HfS0.8Se1.2
Forbidden gap: 1.54 eV

Cu2.10Zn1.02Ge0.77Si0.20Se4
Forbidden gap: 1.41 eV

Tb₄Ti(SeO)₄
Forbidden gap: 0.33 eV

La₂Mn₂Se₂O₃
Forbidden gap: 1.38 eV